Measured properties

| formula | unit cell, lab-measured |
|---|---|
| AgTe3 (R3m) | a = 8.645 Å, c = 5.272 Å, 28.44 Å³ per atom |
| CH2N2 (Cc, 296 K) | 10.35 Å³ per atom |
| CuGeO3 (Pmma, 295 K) | c = 4.81 Å |
| C18H11S (P21, 298 K) | 10.13 Å³ per atom |
| C9H11Br2HgS (P-1, 293 K) | 12.64 Å³ per atom |
| LaMgB5O10 (P21/c) | 9.40 Å³ per atom |
| TlH2C6S4I4N2 (Pnma, 120 K) | a = 12.243 Å, b = 18.452 Å, c = 7.446 Å, 22.13 Å³ per atom |
| Co2FeGa (Fm-3m, powder) | a = 5.751 Å |
| Ba2NdMoO6 (P-1) | 15.36 Å³ per atom |
| YMn2.44Zn16.6In2.96 (Fd-3m, cubic CeCr2Al20 type, 300 K) | a = 14.407 Å |
| Ni4Ru (Fm-3m) | a = 3.583 Å |
| Co2HfSn (Fm-3m) | a = 6.227 Å |